Values from experiment

Experiment gives WTe0.7S1.3 (P-6m2, 1 layer, photoluminescence) an optical gap of 1.8 eV. Experiments find that La2TeO6 (P212121, roughly, at an unstated temperature, from a diffuse-reflectance Tauc plot, on a powder) has an optical gap of 4.3 eV. Experiment gives RbPb2Br4I (I4/mcm, tetragonal layered, RbPb2Br5 type, optical absorption spectroscopy) an optical gap of 2.9 eV. Experiment gives Mo0.69W0.31S0.62Se1.38 (P-6m2, 1 layer, room-temperature photoluminescence peak) an optical gap of 1.7 eV. Experiments find that Rb3Sb2Br9 (P-3m1, at an unstated temperature) has an optical gap of 2.5 eV. Experiments find that Cs2LiVO4 (Cmc21, at an unstated temperature, by diffuse reflectance, on a polycrystalline sample) has an optical gap of 3.7 eV. Experiment gives NdVO4 (I41/amd, at room temperature, by reflectance and optical absorption, on a single crystal) an optical gap of 3.7 eV. Experiments find that ZnSnO3 (R-3, at an unstated temperature, by optical absorption) has an optical gap of 3.7 eV. Experiment gives Cu2HgSnS4 (I-42m, at an unstated temperature) an optical gap of 0.9 eV. Experiments find that MoS1.48Se0.52 (P63/mmc, 1 layer, A exciton in transmission, 0 K) has an optical gap of 1.9 eV. Experiment gives SnO1.976Cl0.024 (P42/mnm, film, UV-vis) an optical gap of 3.9 eV. Experiment gives Zn0.971Al0.029O (P63mc, doped, hexagonal wurtzite, UV-Vis transmittance) an optical gap of 3.4 eV.